K3Ta2S11 possesses a band gap of 2.21 eV.

LiNb0.94Ta0.06O3 has a band gap of 3.87 eV.

YTaO4 possesses a band gap of approximately 5.1 eV.

(TaSe4)2I is characterized by a band gap of approximately 0.26 eV.

BiTaO4 is a semiconductor with a band gap of around 2.7 eV.

For CoTa3S6, the band gap is zero.

Eg(CaTa2O6) = 4.0 eV.

TaCuS3 is a semiconductor whose band gap is 1.24 eV.

Ta3Be2 has no band gap: it is a metal.

Consider TlTaS3, which has a band gap of 0.78 eV.